The bandgap is 3.49 eV for ScVO4, 6.05 eV for Na2Ca2(CO3)3, 5.79 eV for RbZn2BBr2O3, 1.25 eV for Ag2BiO3, 1.91 eV for KV3O8 and 0.87 eV for Ca3SiO.